Ba2In2Si3O10S
Band gap: 4.64 eV

samarium oxide chloride (SmOCl)
Band gap: 4.74 eV

samarium copper oxide (Sm2CuO4)
Band gap: 1.2 eV

KSmGeSe4
Band gap: 2.2 eV

SmZnAsO
Band gap: 1.9 eV

Sm4Se3O4
Band gap: 1.9 eV

SmSF
Band gap: 2.53 eV

RbSmGeSe4
Band gap: 2.2 eV

samarium sesquitelluride (Sm2Te3)
Band gap: 0.7 eV

samarium metal (Sm)
Band gap: 0 eV